Reported measurements

Ca2B11H7O22 (P21, 293 K) | lab-measured | unit cell 9.20 Å³ per atom
BiTe (P-3m1, powder) | lab-measured | unit cell c = 24.014 Å
La2Ni5B4 (C2/m) | lab-measured | unit cell 12.73 Å³ per atom
Pb3F8 (C2/c, powder, monoclinic I2/a, I2/a setting, 298 K) | lab-measured | unit cell a = 8.843 Å, b = 7.543 Å, c = 10.234 Å
NaSi3BO8 (P-1) | lab-measured | unit cell 11.30 Å³ per atom
TePb (Fm-3m) | lab-measured | unit cell a = 6.462 Å, 33.73 Å³ per atom
GaP0.67Sb0.33 (F-43m, zinc blende) | lab-measured | unit cell a = 5.665 Å
C5H5Br2N (Pca21, 297 K) | lab-measured | unit cell a = 14.273 Å, b = 4.601 Å, c = 10.753 Å
Ba2GdNbO6 (I4/m) | lab-measured | unit cell a = 5.999 Å, c = 8.52 Å, 15.33 Å³ per atom
GdFeO3 (Pnma) | lab-measured | unit cell a = 5.609 Å, b = 7.669 Å, c = 5.349 Å, 11.50 Å³ per atom
Zr6CoSn2 (P-62m, polycrystal) | lab-measured | unit cell a = 7.973 Å, c = 3.45 Å
TiB (Pnma) | lab-measured | unit cell a = 6.12 Å, b = 3.06 Å, c = 4.56 Å, 10.67 Å³ per atom